Experiment gives NaBr (Fm-3m) a unit cell of a = 5.973 Å, 26.64 Å³ per atom.
Experiments find that KPtF6 (R-3, powder) has a unit cell of a = 7.45 Å.
Experiments find that NbSnNi2 (Fm-3m) has a unit cell of a = 6.157 Å.
Experiment gives VSe2 (P-3m1, 1T) a unit cell of c = 6.11 Å.
Experiment gives GaH2C2NCl3 (P21/c, 123 K) a unit cell of 18.30 Å³ per atom.
Experiment gives YbHg (Pm-3m) a unit cell of a = 3.731 Å, 25.97 Å³ per atom.
Experiment gives Zn0.6Co2.4O4 (Fd-3m, nanostructure) a unit cell of a = 8.108 Å.
Experiment gives C5H5O2 (P-1, 296 K) a unit cell of 9.77 Å³ per atom.